Measurements on Dy2O3 (I213) yield a unit cell of a = 10.63 Å, 15.01 Å³ per atom.
By experiment, one obtains for KZnB(PO4)2 (C2/c) a unit cell of a = 12.617 Å, b = 12.773 Å, c = 8.415 Å.
By experiment, one obtains for K2Na3InO4 (Pnnm) a unit cell of a = 9.276 Å, b = 9.555 Å, c = 7.534 Å, 16.69 Å³ per atom.
Measurements on CsThMo2ClO8 (P21/c, 100 K) yield a unit cell of 18.84 Å³ per atom.
By experiment, one obtains for Ho7Co6Sn23 (P-3m1) a unit cell of a = 9.617 Å, c = 9.821 Å, 21.85 Å³ per atom.
Measurements on RbBSe3 (P21/c) yield a unit cell of a = 7.279 Å, b = 12.385 Å, c = 6.169 Å.
By experiment, one obtains for Ge2Mo (Pnma) a unit cell of a = 6.343 Å, b = 3.451 Å, c = 8.582 Å, 15.65 Å³ per atom.
Measurements on SrSi2 (I41/amd) yield a unit cell of a = 4.429 Å, c = 13.842 Å, 22.63 Å³ per atom.